Values from experiment

formula	ordered moment (experimental) [μB]
LuNiO3 (Pnma, the larger of two Ni sites' moments, at 2 K, by neutron diffraction, on a powder, for Ni)	1.4
Co2Mn0.91Si0.93 (Fm-3m, film, 50 nm, (001) face, for Mn, 300 K)	2.95
LiCr(MoO4)2 (P-1, for Cr)	2.3
Er2Si2O7 (P21/c, powder, type D monoclinic, for Er, 0.25 K)	6.56
NdAlGe (I41md, tetragonal LaPtSi type, for Nd, 1.5 K)	3.03
ErRh2Si2 (I4/mmm, give or take 0.27, at 4.2 K, by neutron diffraction, on a polycrystal, for Er)	7.74
La2O2Fe2OS2 (I4/mmm, powder, anti-Sr2MnO2Mn2Sb2 type, tetragonal, for Fe, 1.8 K)	3.3
Ce2Ge5Rh3 (Ibam, at 1.6 K, by neutron diffraction, on a polycrystal, for Ce)	0.31